Values from experiment

composition	value (measured) [mol% Cr (of all atoms)]
NbSi2 (P6422, polycrystal): Solubility limit of Cr in place of Nb in C40 NbSi2 annealed at 1300 °C, in mol% of all atoms (7.8 mol% is about 23% of the Nb sites). The unit-cell volume falls as Cr is added up to this amount; beyond it a separate CrSi2 phase forms and the volume stays constant	7.8